Table 1. Band gap of some solids
Material	$E_g$ (eV)
cerium(III) oxide	2.4
Al₂O₃ (sapphire)	9.0
disodium molybdate (Na₂MoO₄)	4.57
barium indium oxide (Ba₂In₂O₅)	2.94